Take the band gap of Sn₂P₂Se₆ to be approximately 1.73 eV. The band gap of TlBiP₂Se₆ (1.23 eV) is narrower than that of Na₃In₂P₃ (1.27 eV). How wide is the band gap in RbPAuSe₃? It's 1.95 eV. Going from Ag₃PS₄ to LiFeP₂O₇, the band gap rises from 2.43 eV to 2.58 eV.